compound & method & value [eV] \\
\hline
ZnO (F-43m): Indirect band gap of ZnO in the rocksalt structure, measured in the high-pressure phase at up to 20 GPa and nearly independent of pressure (the gap itself, not a shift) & experiment & 2.45 \\